Energy gap
- Pb₅Sb₄S₁₁: 1.32 eV
- Tl₂Ge₂S₅: 2.6 eV
- InS: 1.9 eV
- Y₃GaS₆: 2.88 eV
- AsSBr: 2.5 eV
- Tl₂Hg₃S₄: 2.05 eV